Cu2.05Mn0.98Sn0.99Se4 ($E_g$ = 1.21 eV) is a semiconductor.

CaMnBi₂ is a metal ($E_g$ = 0 eV).

Manganese aluminum boride (Mn₂AlB₂) has no band gap: it is a metal.

Another example is Sm₂Mn₃Sb₄S₁₂, with a band gap of approximately 1.5 eV.

Manganese silicon nitride is a wide-gap material whose band gap is around 3.5 eV.

For Ba2MnO2Ag1.86Se2, the band gap is around 1.18 eV.